| Compound | Band gap (eV) |
|---|---|
| Ru7B3 | 0 |
| Mg10Ir19B16 | 0 |
| ErIr4B4 | 0 |
| OsB2 | 0 |
| B2LaRh3 | 0 |
| CeIr3B2 | 0 |
| YB2C2 | 0 |
| CsB3O5 | 7.42 |
| B2LuOs | 0 |
| BaAl2B2O7 | 6.19 |